The band-gap energy is 1.88 eV for Cu2CdGeS3.2Se0.8, 2.3 eV for cupric tungstate (CuWO4), 0 eV for CeMg2Cu9, 1.8 eV for LaGdCuO4, 1.0 eV for MgCu2O3 and 2.0 eV for CuSe3Br.